Ba2Cd(BO2)6 has a band gap of approximately 4.59 eV.

Pb2V3Se5O18 is characterized by a band gap of around 3.14 eV.